What is the band gap of PtGe2? It has none, as it is a metal. E_g(Li2Mg2Ge2S6) = 3.18 eV. The band gap of Cs4GeP4S12 is 3.1 eV. The band gap of HfGeTe4 is 0.6 eV.